Some typical values of the bandgap are 1.44 eV for RbCuZrS₃ and 2.31 eV for AsI₃(S₈)₃.